ZnAs2
Energy gap: 0.92 eV

Li0.95Zn0.05Ge1.95Ga0.05N3
Energy gap: 3.81 eV

Zn2Mo3O8
Energy gap: 1.9 eV

Zn0.9Ga0.1N0.1O0.9
Energy gap: 2.82 eV

CsZnPrTe3
Energy gap: 2.12 eV

K10Zn4Ge4S17
Energy gap: 3.34 eV

Cu1.85Zn0.66Cd0.44SnS4.1
Energy gap: 1.41 eV

ZnV2O6
Energy gap: 2.09 eV

BaSrZnWO6
Energy gap: 3.5 eV

Cu2ZnSn0.5Ge0.5S4
Energy gap: 1.94 eV